La2TiZnO6
Energy gap: 3.9 eV

BaLa2Ti3O10
Energy gap: 3.33 eV

Ti5Si3
Energy gap: 0 eV

BaTiSe3
Energy gap: 0.2 eV

OsTi
Energy gap: 0 eV

Ti3Ir
Energy gap: 0 eV

Ti5S
Energy gap: 0 eV

Ti0.995V0.005O2
Energy gap: 3.21 eV

Sr0.95La0.05TiO3
Energy gap: 3.02 eV

Zn2TiO4
Energy gap: 3.44 eV